ZnIn2Se4 is a semiconductor with a bandgap of 1.82 eV. SnS1.6Se0.4 has a 1.9 eV bandgap. NdSe has no bandgap: it is a metal. How wide is the bandgap in TlFeSe2? It's 0.68 eV. LiGaSe2 is a wide-gap material whose bandgap is 3.57 eV. KEuPSe4 has a 1.88 eV bandgap.